The bandgap in KSmGeSe₄ amounts to about 2.2 eV. SiAs is a semiconductor whose bandgap is 1.45 eV. With a bandgap of 0.13 eV, ReSi₂ is a narrow-gap material. Take the bandgap of Mg0.457Mn0.543SiN2 to be approximately 3.6 eV. Another example is Cu₆Si₆O₁₈, with a bandgap of approximately 3.52 eV. Gd₂SiO₅ is an insulator with a bandgap of about 5.95 eV.